Reported measurements

AlF3 (R-3c, powder, 295 K): Approximate pressure of an apparent isostructural transition on compressing α-AlF3, above which the a axis stiffens and the c axis begins to shorten; the space group stays R-3c up to 49 GPa | experimental | value 12 GPa
SiC (F-43m): Pressure at which zinc-blende (3C) SiC transforms to the rocksalt structure on compression without heating (forward transition, given as this pressure or higher) | experimental | value 100 GPa